| Compound | Eg (eV) |
|---|---|
| Cs2SnI0.43Cl5.57 | 3.32 |
| CsBiC4 | 0 |